Band gap
- NbCu3Se4: 2.14 eV
- RhSe3: 0.7 eV
- RbNi2Se2: 0 eV
- Cu2.07Zn1.06Ge0.86Si0.10Se4: 1.36 eV
- BaHgSe2: 1.56 eV
- IrSe2: 1.0 eV